Al0.8Ga0.2Sb is characterized by a band gap of approximately 1.49 eV. GaS is known to have a band gap of 2.5 eV. The band gap of HfV2Ga4 is 0 eV, as it is metallic. CuGa0.95In0.05S2's band gap is 2.41 eV.